| Compound | E_g (eV) |
|---|---|
| Pb7S2Br10 | 2.0 |
| PbCl2 | 4.88 |
| AuPb3 | 0 |
| SnPbO3 | 2.8 |
| Pb2Rh | 0 |
| PbClF | 5.2 |